Take the band gap of strontium tin oxide to be approximately 4.16 eV.

For Co(SbO3)2, Eg = 1.82 eV.

Gadolinium oxide (Gd2O3) possesses a band gap of 5.3 eV.

For Sr4V2(Se2O7)3, the band gap is approximately 2.66 eV.

Rb2Ba(MoO4)2 is a wide-gap material whose band gap is about 4.4 eV.

Consider holmium ferrite, which has a band gap of 2.07 eV.